The energy gap is 9.5 eV for barium magnesium fluoride (BaMgF4), 1.57 eV for Ag2BaGeSe4, 1.97 eV for BaPd(IO3)4, 3.1 eV for Ba1.764H2.529I, 3.09 eV for K2BaSnS4, 3.49 eV for NaBa4Ge3S10Cl, 1.65 eV for CuBaSiTe3, 0 eV for BaPb3, 4.08 eV for BaSrInO3F and 1.6 eV for Ba2LaBiO6.